Measurements on H2CN2 (Pbca, at 290 K, by effusion) yield a sublimation enthalpy of 76 kJ/mol.